Table 4. Energy gap of some solids
Material	Eg (eV)
sodium trioxovanadate(V)	3.1
cobalt(II) tantalate (CoTa₂O₆)	3.22
silica	9.0
Li₂PdO₃	2.29